Values from experiment

In the laboratory, LiVPO4F (P-1, powder, triclinic tavorite-type, 300 K) shows a unit cell of a = 5.173 Å, b = 5.308 Å, c = 7.261 Å. In the laboratory, Nb0.3Ta0.7Se2 (P63/mmc) shows a unit cell of a = 3.443 Å, c = 12.63 Å. In the laboratory, Pb0.985Nd0.01Mo0.985W0.015O4 (I41/a, doped, scheelite, 293 K) shows a unit cell of a = 5.436 Å, c = 12.107 Å. In the laboratory, HfCuHg2 (F-43m) shows a unit cell of a = 6.97 Å, 21.16 Å³ per atom. In the laboratory, Bi2Te (P-3m1, powder) shows a unit cell of c = 18.068 Å. According to lab measurements, YbAl20Cr2 (Fd-3m, 293 K) has a unit cell of a = 14.473 Å, 16.48 Å³ per atom. According to lab measurements, PbGe4O9 (C2) has a unit cell of a = 7.328 Å, b = 11.447 Å. In the laboratory, CeBMoO6 (P21/c, 173 K) shows a unit cell of 12.64 Å³ per atom. In the laboratory, UB12 (Fm-3m) shows a unit cell of a = 7.468 Å, 8.01 Å³ per atom. In the laboratory, Rb2Sn(AsS3)2 (P-3, 293 K) shows a unit cell of a = 6.736 Å. According to lab measurements, YLiGa4 (P-6m2) has a unit cell of a = 4.317 Å, c = 6.872 Å. In the laboratory, LaSi2Ru3 (P63/m) shows a unit cell of a = 5.676 Å, c = 7.12 Å, 16.55 Å³ per atom.